The valence and conduction bands of KSnSb are separated by 0.54 eV. With a band gap of 2.55 eV, K2PdC2 is a semiconductor. What is the band gap of K3Ta3B2O12? It is approximately 4.0 eV. The valence and conduction bands of K2CsSb are separated by approximately 1.0 eV. Bi2K has a band gap of 0 eV. It is a metal. KTiNbO5 is a wide-gap material with a band gap of around 3.6 eV. What is the band gap of K8Na3Tl13? It has none, as it is a metal. KCl has a wider band gap (8.5 eV) than K0.3MoO3 (0.15 eV). KClO4 is an insulator whose band gap is approximately 6.0 eV.